Measurements on H2O (I41/amd, powder, 93 K) yield a bulk modulus of 18.5 GPa.
Measurements on ZnMn2O4 (I41/amd, powder) yield a bulk modulus of 197 GPa.
By experiment, one obtains for Mg0.6Fe0.4O (Fm-3m, rocksalt) a bulk modulus of 158 GPa.